| Material | E_g (eV) |
|---|---|
| Sr2ZnGe2O7 | 4.31 |
| K2ZnS2 | 3.9 |
| Zn0.59Be0.41Se | 3.64 |
| Ba1.25Sr0.75ZnWO6 | 3.34 |
| CsZnAgS2 | 2.12 |
| SrZnSnS4 | 2.83 |